The band gap is 0 eV for UIrGa, 1.49 eV for IrI3, 1.9 eV for ZrIrSb and 0 eV for YIr2Si2.